Values from experiment

CrFeC16N2ClO3 (P21/c) was studied experimentally, and its unit cell equals 16.50 Å³ per atom.
RbUB5O11F (Cc, 100 K) was studied experimentally, and its unit cell equals 13.13 Å³ per atom.
MgGeO3 (C2/c, powder, high clinopyroxene, 40 K) was studied experimentally, and its unit cell equals a = 9.59 Å, b = 8.923 Å, c = 5.155 Å.
CdCuSe2O6 (P21/c, 293 K) was studied experimentally, and its unit cell equals 14.13 Å³ per atom.
As measured, TbCoSi (P4/nmm, powder) is found to have a unit cell of a = 3.957 Å, c = 6.714 Å.
As measured, NaAl11O17 (P63/mmc) is found to have a unit cell of a = 5.584 Å, c = 22.45 Å, 10.45 Å³ per atom.
BaFeF5 (I4) was studied experimentally, and its unit cell equals a = 14.919 Å, c = 7.609 Å, 15.12 Å³ per atom.
Mo5Si3 (I4/mcm, powder) was studied experimentally, and its unit cell equals a = 9.648 Å, c = 4.908 Å.
As measured, CaFeSi2O6 (C2/c, 100 K) is found to have a unit cell of 11.23 Å³ per atom.
As measured, Ti0.916Ga0.084O2 (I41/amd, film) is found to have a unit cell of a = 3.781 Å, c = 9.487 Å.
Na2FeCuC6N6 (Fm-3m) was studied experimentally, and its unit cell equals a = 10.02 Å, 15.72 Å³ per atom.
H2C4BrNO3 (P21212, 293 K) was studied experimentally, and its unit cell equals a = 11.848 Å, b = 12.264 Å, c = 7.891 Å, 13.03 Å³ per atom.
As measured, ErAu3Al7 (R-3c, 295 K) is found to have a unit cell of a = 8.006 Å.
As measured, Fe2S3O12 (P21/c) is found to have a unit cell of 11.60 Å³ per atom.
As measured, NdMn2Si2 (I4/mmm) is found to have a unit cell of a = 4.003 Å, c = 10.716 Å, 17.17 Å³ per atom.
As measured, CaFeSO (P63mc, 293 K) is found to have a unit cell of a = 3.752 Å, c = 11.349 Å.
As measured, CsCl (Pm-3m, cubic CsCl type) is found to have a unit cell of a = 4.12 Å.
In5Mo18O28 (P21/c) was studied experimentally, and its unit cell equals 11.99 Å³ per atom.
Na2Ga2GeS6 (Fdd2, 293 K) was studied experimentally, and its unit cell equals a = 12.405 Å, b = 22.73 Å, c = 7.274 Å.
As measured, KOH (P21/c, powder, 77 K) is found to have a unit cell of a = 5.947 Å.
H13C6N2Cl (Cmc21, 295 K) was studied experimentally, and its unit cell equals a = 7.368 Å, b = 10.076 Å, c = 10.227 Å, 8.63 Å³ per atom.
La0.952Gd0.048VO4 (I41/amd, nanostructure) was studied experimentally, and its unit cell equals a = 7.446 Å, c = 6.525 Å.
Nb2Bi2PbO9 (Cmc21) was studied experimentally, and its unit cell equals a = 25.531 Å, b = 5.495 Å, c = 5.503 Å, 13.79 Å³ per atom.
Ga2SeS (P63/mmc) was studied experimentally, and its unit cell equals a = 3.671 Å.
As measured, CeCu2Si1.124Ge0.876 (I4/mmm, 7.3 K) is found to have a unit cell of a = 4.092 Å, c = 9.909 Å.
As measured, NiP4H26C4N4O16 (P-1, 301 K) is found to have a unit cell of 8.83 Å³ per atom.
Zr6BCl14 (Cmce) was studied experimentally, and its unit cell equals a = 14.243 Å, b = 12.64 Å, c = 11.546 Å, 24.75 Å³ per atom.
CaIr0.7Pt0.3O3 (Cmcm) was studied experimentally, and its unit cell equals a = 3.141 Å, b = 9.88 Å, c = 7.308 Å.
As measured, H5C5N3O2 (P21/m, 150 K) is found to have a unit cell of 9.69 Å³ per atom.
NaAlSi2O6 (C2/c, 204 K) was studied experimentally, and its unit cell equals 10.04 Å³ per atom.
TbHSO5 (P21/c, 100 K) was studied experimentally, and its unit cell equals 11.14 Å³ per atom.
As measured, C5H6O2 (P21/c, 163 K) is found to have a unit cell of b = 10.761 Å.